PbGa₂GeS₆ has a 2.37 eV forbidden gap.

Ga0.6In0.4As exhibits a forbidden gap of 0.9 eV.

Ni₃Ga is metallic, so its forbidden gap is 0 eV.

For YbGa₅Co, the forbidden gap is zero.